Another example is Ti0.99Cu0.01O2, with a gap of 3.08 eV. Titanium trisulfide is a semiconductor whose gap is 1.07 eV. Take the gap of Tb₄Ti(SeO)₄ to be 0.33 eV. Barium titanium selenide possesses a gap of about 0.2 eV. Barium metatitanate (BaTiO₃) has a gap of 3.22 eV. Re₂₄Ti₅ is a metal ($E_g$ = 0 eV).